Eg(CsCuTeS₃) = 2.15 eV.

The conduction band of CuGaS0.5Se1.5 lies 1.87 eV above its valence band.

What is the forbidden gap of CuCo₂S₄? It has none, as it is a metal.

Another example is SrNdCuS₃, with a forbidden gap of around 1.94 eV.

The forbidden gap in CuP₂ amounts to 1.55 eV.

Another example is Cu₆PS₅Cl, with a forbidden gap of 2.22 eV.